Q: What unit cell has been measured for C2H5O2N (P32, 173 K)?
A: a = 7.014 Å, c = 5.483 Å, 7.79 Å³ per atom.

Task: give the experimental result for C12H16CdN2O10 (P-1, 296 K).
Answer: unit cell 9.41 Å³ per atom

Task: give the experimental result for ThAgPO (P4/nmm).
Answer: unit cell a = 3.961 Å, c = 8.778 Å

Task: give the experimental result for TlErSe2 (R-3m, powder).
Answer: unit cell c = 23.147 Å

Q: What unit cell has been measured for SrNiSn2 (Cmcm)?
A: a = 4.592 Å, b = 18.71 Å, c = 4.523 Å.

Task: give the experimental result for CaAgSb (Pnma).
Answer: unit cell a = 7.708 Å, b = 4.59 Å, c = 8.393 Å, 24.75 Å³ per atom

Q: What unit cell has been measured for YGa1.26Si0.74 (I41/amd, 120 K)?
A: a = 4.093 Å.

Q: What unit cell has been measured for YbV4O8 (P21/c, 100 K)?
A: 10.65 Å³ per atom.

Task: give the experimental result for NdMn2O5 (Pbam, 293 K).
Answer: unit cell a = 7.471 Å, b = 8.588 Å, c = 5.684 Å, 11.40 Å³ per atom

Q: What unit cell has been measured for Li8Zn2Ge3 (R3c)?
A: a = 7.555 Å, c = 24.449 Å, 15.49 Å³ per atom.

Q: What unit cell has been measured for C4H9O2NS (P-1, 155 K)?
A: 8.79 Å³ per atom.

Q: What unit cell has been measured for TiC (Fm-3m, rock-salt (B1))?
A: a = 4.328 Å.

Q: What unit cell has been measured for CeAgZnP2 (P-3m1)?
A: a = 4.188 Å, c = 6.794 Å.

Task: give the experimental result for Sr2Co(OH)6 (P21/c, 298 K).
Answer: unit cell a = 5.764 Å

Task: give the experimental result for RuIn2.975Zn0.025 (P42/mnm, doped).
Answer: unit cell a = 6.999 Å, c = 7.246 Å

Q: What unit cell has been measured for Ca3VN3 (Cmcm)?
A: a = 8.536 Å, b = 10.377 Å, c = 5.064 Å, 16.02 Å³ per atom.